| Compound | Band gap (eV) |
|---|---|
| K2Ce(PO4)2 | 2.46 |
| K4Ce2Ta10O30 | 2.3 |
| KBa2Ta3O10 | 3.5 |
| K2TiCu2S4 | 2.04 |
| K4GeSe4 | 2.46 |
| K2EuSiSe5 | 2.0 |